Band gap
- CeRh3C: 0 eV
- InSb2S4Cl: 1.8 eV
- TlCl: 3.2 eV
- AgCl: 3.2 eV